Reported measurements

Cs2ZrCu3F12 (P21/m, at low temperature) by measurement -> magnetic order antiferromagnetic
Co4Ta2O9 (P-3c1, ceramic, trigonal P-3c1) by measurement -> magnetic order antiferromagnetic
YCrO4 (I41/amd, tetragonal zircon-type) by measurement -> magnetic order ferromagnetic
Sr3Fe2O7 (I4/mmm, in an incommensurate pattern, by neutron diffraction, on a single crystal, at low temperature) by measurement -> magnetic order antiferromagnetic
Mn3IrGe (P213, by neutron diffraction, on a powder, with moments at nearly 120° to each other) by measurement -> magnetic order antiferromagnetic
MnN (Fm-3m, of type I, with moments alternating along c, by neutron diffraction, on a powder) by measurement -> magnetic order antiferromagnetic
CeRh3Si2 (Imma, powder, orthorhombic, pseudo-hexagonal) by measurement -> magnetic order antiferromagnetic
FeTiO3 (R-3, powder, ilmenite) by measurement -> magnetic order antiferromagnetic
LuNiO3 (Pnma, at 2 K, by neutron diffraction, on a powder) by measurement -> magnetic order antiferromagnetic
ErSn1.1Ge0.9 (Cmcm, ZrSi2-type orthorhombic) by measurement -> magnetic order antiferromagnetic
HoGe2Pt (Immm, by magnetometry) by measurement -> magnetic order antiferromagnetic
TbPdBi (F-43m, half-Heusler (MgAgAs type)) by measurement -> magnetic order antiferromagnetic